For ScV0.5P0.5O4, the band gap is about 3.46 eV.

V3Re7 is a metallic conductor, and has no band gap.

Consider VO2, which has a band gap of 0.65 eV.

For LaVSb3, the band gap is zero.

V3Ni is a metal, with no band gap.

Na2CaV4O12 is a semiconductor. Its band gap is 2.92 eV.